Band gap
- Cs3Bi0.96Sb1.04Br9: 2.47 eV
- Cs3Sb0.26Bi1.74Cl9: 2.95 eV
- cesium triiodide (CsI₃): 1.79 eV
- CsZnLaTe₃: 2.12 eV
- CsTi0.5W1.5O6: 3.5 eV
- Cs₂FeP₂Se₆: 2.02 eV